LuPd2Si2 has a forbidden gap of 0 eV. It is a metal.

The forbidden gap of K2PdC2 is 2.55 eV.

LuPd3 has no forbidden gap: it is a metal.

Pd5Te is a metal (Eg = 0 eV).